Reported measurements

compound & method & value [x 10^-5 (relative volume change)] \\
\hline
SrFeO3 (Pm-3m): Approximate relative volume jump ΔV/V of SrFeO3 at the first-order transition from the high-field single-Q conical spin state to the forced ferromagnetic state (about 40 T along [111], below 30 K); negative means the ferromagnetic state is smaller & experiment & -5 \\